The accepted value for the band gap of Ba2Ca(BO2)6 is 6.97 eV.

The valence and conduction bands of BaSF are separated by 2.7 eV.

For Ba2ScSbO6, the band gap is about 4.2 eV.

What is the band gap of BaSe3? It is 1.6 eV.

It takes approximately 3.4 eV to lift an electron across the band gap of BaZr0.96Fe0.04O3.

BaPd2As2 is a metal, with no band gap.

The conduction band of Cu2BaGeS4 lies approximately 2.49 eV above its valence band.

BaZr0.92Fe0.08O3 has a band gap of 3.2 eV.

BaPS3 is known to have a band gap of 4.3 eV.

The valence and conduction bands of BaHf0.54Zr0.46S3 are separated by about 1.94 eV.